The energy gap of IrW3 is 0 eV, as it is metallic. Pb2WO5 (C2/m) possesses an energy gap of approximately 3.9 eV. W5SiB2 is a metallic conductor, and has no energy gap. Tungsten monocarbide has no energy gap: it is a metal.